SiHO0.14
Band-gap energy: 2.47 eV

dizirconium silicide
Band-gap energy: 0 eV

Nb3Si
Band-gap energy: 0 eV

lanthanum monosilicide
Band-gap energy: 0 eV

magnesium silicon diphosphide
Band-gap energy: 2.03 eV

Ag2BaSiS4
Band-gap energy: 2.2 eV

Mn15Si26
Band-gap energy: 0.7 eV

UPt2Si2
Band-gap energy: 0 eV

Ca5(PO4)2(SiO4)
Band-gap energy: 5.16 eV

CeIrSi3
Band-gap energy: 0 eV